composition, source, elastic constant C13 [GPa]
LaF3 (P-3c1), lab-measured, 59
Al0.86Sc0.14N (P63mc), lab-measured, 108